The band gap of LaBrC is 0 eV, as it is metallic.

For Zr2SeC, the band gap is zero.